NaLiZnS₂ is known to have a band gap of about 3.41 eV.

Another example is Na₂ZnSn₂S₆, with a band gap of around 2.71 eV.

NaSbO₃ is characterized by a band gap of approximately 3.6 eV.

NaSbTe₂ is a narrow-gap material with a band gap of about 0.47 eV.

Na₂SrSnS₄ exhibits a band gap of 3.12 eV.

Na(FeSb₃)₄ has no band gap: it is a metal.

What is the band gap of Na₂ZnSe₂? It is 2.9 eV.

Na has no band gap: it is a metal.

The band gap of Na₆Si₃S₈O is around 3.57 eV.

NaV₂O₅ possesses a band gap of around 0.9 eV.